As measured, CsAgF3 (I4/mcm, powder) is found to have a unit cell of a = 6.489 Å, c = 8.52 Å.
PbSO3 (P21/m) was studied experimentally, and its unit cell equals a = 4.505 Å, b = 5.333 Å, c = 6.405 Å.
InP3 (R-3m) was studied experimentally, and its unit cell equals a = 7.449 Å, c = 9.885 Å, 19.79 Å³ per atom.
As measured, Sr2FeTaO6 (P21/c) is found to have a unit cell of a = 5.62 Å.